| Material | E_g (eV) |
|---|---|
| K2V3O8 | 0.5 |
| Cu2OSeO3 | 2.5 |
| Na2FeH4C5(N2O)3 | 2.45 |
| Cu2PbO2 | 1.7 |
| Bi12O15Cl6 | 2.54 |
| KGd(WO4)2 | 4.3 |
| La2CoIrO6 | 0.26 |
| samarium orthoniobate | 4.95 |
| Ge0.969Ga0.026Mo0.005O2 | 4.6 |
| NaLa(WO4)2 | 4.07 |